Table 9. Band gap of some solids
Material	Eg (eV)
BaSnO3	3.1
Ag2Ta4O11	3.9
CaFeSeO (Pnma)	1.83
Tl2O3	1.4
LiGaO2	5.6
Li2ZrTeO6	4.06